Values from experiment

| formula | electron–phonon coupling constant, measured |
|---|---|
| HfTa (Im-3m, McMillan) | 0.91 |
| Ba3Ge16Ir4 (I4/mmm, by McMillan's formula from the critical temperature, on a polycrystal) | 0.71 |
| HfNbTi (Im-3m, McMillan) | 0.829 |
| TaSnS2 (P63/mmc, polycrystal, McMillan) | 0.57 |
| Zr2Ir (I4/mcm, tetragonal CuAl2 type, McMillan) | 0.83 |
| PdBi2 (C2/m, alpha, monoclinic centrosymmetric, McMillan) | 0.54 |
| SrPt4Ge12 (Im-3, polycrystal, McMillan) | 0.7 |
| SrGa0.1Al0.9Ge (P6/mmm, McMillan) | 0.69 |
| La3Pd4Ge4 (Immm, polycrystal, McMillan) | 0.48 |
| SrPd2As2 (I4/mmm, McMillan) | 0.443 |
| Nb2TiMo (Im-3m, McMillan) | 0.55 |
| Nb0.15Ta0.85 (Im-3m, McMillan) | 0.654 |